Laboratory data

Researchers measured ErAu (Cmcm) and found that its unit cell is a = 3.65 Å, b = 10.81 Å, c = 4.58 Å, 22.59 Å³ per atom.
When CoMo2S4 (Cc) is measured, the unit cell is 15.78 Å³ per atom.
When H14PtC6N2Cl2O (C2/c, 295 K) is measured, the unit cell is 9.86 Å³ per atom.
Researchers measured C10H14N4NiO10 (P-1, 296 K) and found that its unit cell is a = 6.289 Å, b = 8.31 Å, c = 8.462 Å.
When La3Pd4Ge4 (Immm) is measured, the unit cell is a = 4.22 Å, b = 4.385 Å, c = 25.003 Å.
When C16H16CuN2O10 (P-1, 296 K) is measured, the unit cell is 10.16 Å³ per atom.
When AlF2.62O0.49H0.49 (R-3c) is measured, the unit cell is a = 4.982 Å, c = 12.387 Å.
When CaGaBO4 (Ccc2) is measured, the unit cell is a = 8.294 Å, b = 15.473 Å, c = 5.839 Å, 13.38 Å³ per atom.
Researchers measured Na2Ta4O11 (R-3c) and found that its unit cell is a = 6.209 Å, c = 36.619 Å, 11.99 Å³ per atom.
When LiCaP3O9 (P-1, 296 K) is measured, the unit cell is 11.76 Å³ per atom.
Researchers measured C3H8O2NCl (P21/c, 150 K) and found that its unit cell is 9.67 Å³ per atom.
Researchers measured Cu1.1Al0.9Se1.9 (I-42d) and found that its unit cell is a = 5.597 Å, c = 10.98 Å.
Researchers measured Fe4Te2C11O11 (Pccn) and found that its unit cell is a = 6.843 Å, b = 15.814 Å, c = 17.436 Å, 16.85 Å³ per atom.
Researchers measured PbC7I3 (Pnma, 300 K) and found that its unit cell is a = 8.054 Å, b = 11.187 Å, c = 14.719 Å, 30.14 Å³ per atom.
When La2Mo4O15 (P21/c, powder) is measured, the unit cell is a = 9.036 Å.
Researchers measured HoMnGa (P-62m) and found that its unit cell is a = 7.027 Å, c = 4.281 Å, 20.34 Å³ per atom.
When Na4Zr2Si3O12 (R-3c) is measured, the unit cell is a = 9.1 Å, c = 22.07 Å, 12.56 Å³ per atom.
Researchers measured H4C6SeBr2O2 (Pc, 120 K) and found that its unit cell is 13.96 Å³ per atom.
Researchers measured Ho5Re2O12 (C2/m) and found that its unit cell is 13.07 Å³ per atom.
When ZrCr5P3 (P21/m, 293 K) is measured, the unit cell is 13.13 Å³ per atom.
When Sc (P63/mmc) is measured, the unit cell is a = 3.309 Å, c = 5.273 Å, 25.00 Å³ per atom.
When Eu2Pt2Ga (C2/c, powder) is measured, the unit cell is c = 7.968 Å.
When Pr6Mg23C (Fm-3m, 298 K) is measured, the unit cell is a = 14.491 Å, 25.36 Å³ per atom.
When CaWO4 (I41/a) is measured, the unit cell is a = 5.243 Å.
Researchers measured Ca4GdB3O10 (Cm, powder, 295 K) and found that its unit cell is a = 8.105 Å, b = 16.032 Å, c = 3.56 Å.
Researchers measured SrMnSb2 (Pnma, orthorhombic Pnma) and found that its unit cell is a = 23.011 Å, b = 4.384 Å, c = 4.434 Å.
When NbCrN (P4/nmm) is measured, the unit cell is a = 3.029 Å, c = 7.36 Å.
Researchers measured LiAlSi4O10 (P2/c) and found that its unit cell is 13.37 Å³ per atom.
When C6H2Br2O (P21/c, 100 K) is measured, the unit cell is 14.55 Å³ per atom.
Researchers measured Mg10Si3O14F4 (Pnnm) and found that its unit cell is a = 5.05 Å, b = 13.969 Å, c = 8.64 Å, 9.83 Å³ per atom.
Researchers measured C5H11O2NS (P21) and found that its unit cell is 9.02 Å³ per atom.
When LaCd3P3 (P63/mmc, powder, hexagonal ScAl3C3-type, 300 K) is measured, the unit cell is a = 4.293 Å, c = 21.076 Å.